Values from experiment

formula, source, superconducting temperature [K]
"YB2C2 (P4/mbm, by heat capacity, on a textured polycrystal)", lab-measured, 1
"Sc6OsTe2 (P-62m, roughly)", lab-measured, 2
"ErMo6Se8 (R-3, roughly, on a powder)", lab-measured, 6
"Nb2AsC (P63/mmc, roughly)", lab-measured, 2
Zr2Ni (I4/mcm), lab-measured, 1.6
ScTc2 (P63/mmc), lab-measured, 10.9
"URu2Si2 (I4/mmm, roughly, from the zero of resistivity, on single crystals)", lab-measured, 1.4
"LaRh3B2 (P6/mmm, roughly, from the heat capacity, on a polycrystal)", lab-measured, 2.5